| Compound | Energy gap (eV) |
|---|---|
| HgIn2Te4 | 0.86 |
| InHg | 0 |
| Hg4K | 0 |
| Hg2Nb2O7 | 1.8 |